Cs4PbCl6
Band gap: 4.37 eV

CsHgYSe3
Band gap: 2.54 eV

CsSnI2Br
Band gap: 1.4 eV

cesium nickel trichloride
Band gap: 3.51 eV

cesium magnesium triiodide (CsMgI3)
Band gap: 4.8 eV

CsSmGeSe4
Band gap: 2.2 eV

Cs2HgGe3S8
Band gap: 3.27 eV

CsTi0.5W1.5O6
Band gap: 3.5 eV

Cs2SnI2Cl2
Band gap: 2.62 eV

Cs3Bi2Br4.48Cl4.52
Band gap: 2.78 eV